Measured properties

By experiment, one obtains for CsSn (P-43n) a unit cell of a = 14.45 Å, 47.1 Å³ per atom.
By experiment, one obtains for ZnWO4 (P2/c, 293 K) a unit cell of 11.1 Å³ per atom.
Measurements on C4H9O3N (P21/c, 298 K) yield a unit cell of 8.3 Å³ per atom.
By experiment, one obtains for NaAlSiO4 (Pca21) a unit cell of a = 10.26 Å, b = 5.16 Å, c = 14.03 Å, 13.3 Å³ per atom.
By experiment, one obtains for Ge0.345Sn0.593Mn0.062Te (Fm-3m, cubic rock salt, 300 K) a unit cell of a = 6.18 Å.
By experiment, one obtains for Zr0.3Hf0.7NiSn (F-43m) a unit cell of a = 6.09 Å.
Measurements on ZrNiH (Cmcm) yield a unit cell of a = 3.37 Å, b = 10.31 Å, c = 4.06 Å, 11.8 Å³ per atom.
By experiment, one obtains for HoSI (Pmmn) a unit cell of c = 9.21 Å.
By experiment, one obtains for RbEr2Cu3S5 (Cmcm) a unit cell of a = 3.93 Å, b = 13.9 Å, c = 16.35 Å, 20.3 Å³ per atom.
By experiment, one obtains for LaAlSi2 (P-3m1) a unit cell of a = 4.2 Å, c = 11.44 Å, 21.8 Å³ per atom.
Measurements on HoNi2B2C (I4/mmm, powder, body-centred tetragonal, 300 K) yield a unit cell of a = 3.52 Å, c = 10.52 Å.
By experiment, one obtains for DyCo2Si2 (I4/mmm) a unit cell of a = 3.88 Å, c = 9.75 Å, 14.7 Å³ per atom.
By experiment, one obtains for CrMnGaC (P63/mmc, 4-layer polytype, film, 95 nm) a unit cell of a = 2.91 Å, c = 12.55 Å.
Measurements on SbSBr (Pnma) yield a unit cell of a = 8.26 Å, b = 3.97 Å, c = 9.79 Å, 26.8 Å³ per atom.
By experiment, one obtains for WSe2 (P63/mmc, monolayer, monolayer 1H (trigonal prismatic), 5 K) a unit cell of a = 3.29 Å.
By experiment, one obtains for BeCl2 (Ibam) a unit cell of a = 5.29 Å, b = 9.81 Å, c = 5.23 Å.
Measurements on Re2N (P63/mmc) yield a unit cell of a = 2.84 Å, c = 9.8 Å.
By experiment, one obtains for OsB2 (Pmmn) a unit cell of a = 4.68 Å, b = 2.87 Å, c = 4.08 Å.
Measurements on C6H4ClNO2 (P-1, 90 K) yield a unit cell of a = 3.74 Å, b = 5.76 Å, c = 14.74 Å.
By experiment, one obtains for La0.8Sr0.2TiO3 (Pnma) a unit cell of b = 7.88 Å.
By experiment, one obtains for K5Eu2Si4O13F (P21/m, 293 K) a unit cell of 15.1 Å³ per atom.
Measurements on RbSi (P-43n, 293 K) yield a unit cell of a = 13.04 Å, 34.7 Å³ per atom.
By experiment, one obtains for Li7VN4 (P42/nmc) a unit cell of a = 6.76 Å, c = 4.88 Å, 9.3 Å³ per atom.
Measurements on ZnPtF6 (R-3) yield a unit cell of a = 4.98 Å, c = 13.82 Å, 12.4 Å³ per atom.